The band gap in BaMg3SiN4 amounts to about 4.0 eV. Ba2MgMoO6's band gap is 2.7 eV.